E_g(stannic sulfide) = 2.2 eV. Ge0.914Sn0.086 is known to have a bandgap of around 0.59 eV. The accepted value for the bandgap of Cu2ZnSn0.5Ge0.5S4 is approximately 1.94 eV. The bandgap is 2.23 eV in GeSnS3, against 1.51 eV in Tl4Sn5S12. What is the bandgap of USn3? It has none, as it is a metal.